The valence and conduction bands of calcium thioaluminate (CaAl₂S₄) are separated by 4.63 eV.

CaRbFe₄As₄ is a metal (Eg = 0 eV).

The band gap of SrCaTa₂(NO₂)₂ is 2.35 eV.

With a band gap of 4.2 eV, calcium thiogallate (CaGa₂S₄) is a wide-gap material.

The band gap of calcium hexaboride (1.0 eV) is narrower than that of CaFeOS (1.43 eV).